Gap
- Sr4Sc2O6Ni2P2: 0 eV
- distrontium titanate (Sr2TiO4): 3.52 eV
- SrTi(PO4)2: 3.6 eV
- SrCdSnSe4: 1.54 eV